Forbidden gap
- Cr₂Ge₂Te₆: 0.6 eV
- CrFeO₃: 1.67 eV
- Bi₂FeCrO₆: 1.5 eV
- NdCrO₃: 3.1 eV
- CrSbSe₃: 0.7 eV
- Cs₂Ga₂Se₅: 2.08 eV